Table 2. Band gap of some solids
Material	E_g (eV)
Cu3DyS3	1.6
YMg2Cu9	0
Ba2ThCu2S5	1.86
Cu0.75Ni0.25	0
YbCu2Ge2	0
La5Cu6.33O4S7	2.0
CuAlBrCl3	4.39
CuTaO3	2.23
CsCu5Se3	1.4
Cu6GeWSe8	1.59